For Ba3Ge2O4Te3, the band gap is around 2.08 eV. With a band gap of approximately 2.02 eV, Ba2As2S5 is a semiconductor.